Cu3NbS3.2Se0.8's band gap is 2.43 eV. With a band gap of about 2.08 eV, CeSF is a semiconductor. For Na8Eu2(Ge2S6)2, E_g = 2.15 eV. The band gap of Cu2CdSnS4 is around 1.38 eV.